Laboratory data

Task: give the experimental result for Li2U5MoO19 (P21/c, 293 K).
Answer: unit cell 14.8 Å³ per atom

Q: What unit cell has been measured for K2SO4 (Pnma)?
A: a = 7.48 Å, b = 5.76 Å, c = 10.07 Å, 15.5 Å³ per atom.

Q: What unit cell has been measured for SrPt2As2 (Pmmn)?
A: a = 4.48 Å, b = 4.53 Å, c = 9.87 Å.

Task: give the experimental result for Mg5H10C4O18 (P21/c).
Answer: unit cell 9.3 Å³ per atom